The band gap of Mg3Sb1.2Bi0.8 is 0.24 eV.

Cesium bismuth telluride (CsBi4Te6) is a narrow-gap material with a band gap of 0.1 eV.

Cesium bismuthide is characterized by a band gap of around 0.5 eV.

BaFMgBi and Bi2Mo2O9 have band gaps of 0.9 and 3.1 eV, respectively.

What is the band gap of barium bismuth niobate? It is 3.3 eV.

$E_g$(Bi2O3 (α)) = 2.85 eV.

The accepted value for the band gap of Ca4Bi6O13 is around 2.82 eV.

What is the band gap of Mg3Sb1.4Bi0.6? It is 0.27 eV.

The conduction band of Bi2YO4Cl lies 2.5 eV above its valence band.